Table 1. Energy gap of some solids
Material	E_g (eV)
LaNi₁₂B₆	0
CoLa₃	0
lanthanum triiodide (LaI₃)	3.3
BaLa₄Ti₄O₁₅	3.85
LiLaSiS₄	3.71
LaTa₃O₉	3.87
LaAl₃Pd₂	0
La3Ga5.5Nb0.5O14	3.95
KCuLa₂S₆	2.4
Ba₂La₂Zn(WO₆)₂	3.75